Band gap
- Eu3InP3: 0.5 eV
- RuP4: 0.38 eV
- KPAuSe3: 1.93 eV
- AgBi(PS3)2: 1.7 eV
- Ca2P2O7: 8.3 eV
- Rb6(PS5)(P2S10): 2.3 eV